The bandgap is 0 eV for Al, 0 eV for CeAlPd, 6.3 eV for Sr3Al2O6, 2.3 eV for Al1.04In0.96P2, 0 eV for Au2Al, 2.05 eV for KAl0.33Te1.67O6, 6.2 eV for AlN, 0 eV for Fe3Al, 0 eV for CeIrAl4Si2 and 3.2 eV for CdAlInS4.